Values from experiment

composition	value (measured) [%/GPa]
MgB2 (P6/mmm, polycrystal, 295 K): Relative change of the room-temperature electrical resistivity of polycrystalline MgB2 per GPa of hydrostatic pressure, d ln(rho)/dP, approximate, up to about 1.5 GPa (negative: resistivity falls under compression)	-3
Cu3Au (Pm-3m, 298 K): Relative pressure slope d(ln kappa)/dP of the total (mainly electronic) thermal conductivity of ordered AuCu3 at about 298 K, up to 1.4 GPa; positive means that the conductivity rises under pressure	5.9
NaCl (Fm-3m, 298 K): relative change of the thermal conductivity per GPa of pressure (positive for a rise), near ambient pressure, from measurements up to 2 GPa at about 298 K	31
BaIrO3 (C2/m, 9-layer polytype, powder, 295 K): relative change of the lattice constant a with pressure, up to 10 GPa at room temperature	-0.22
NbSe2 (P63/mmc, in the basal plane, 3.5 K): Linear compressibility of the in-plane lattice constant a of 2H-NbSe2 under hydrostatic pressure (measured up to 8.6 GPa) at 3.5 K; positive means a shrinks	0.36